LaErS₃
Bandgap: 1.6 eV

LaSO
Bandgap: 2.56 eV

SnS0.83Se1.17
Bandgap: 1.53 eV

PbTe0.5Se0.35S0.15
Bandgap: 0.33 eV

Tl₃PS₄
Bandgap: 2.2 eV

CuFeS₂
Bandgap: 0.53 eV

BaS
Bandgap: 3.8 eV

CsEuAsS₃
Bandgap: 2.0 eV

ZnHg₃S₂Cl₄
Bandgap: 2.65 eV

Cu₆PS₅Br
Bandgap: 2.2 eV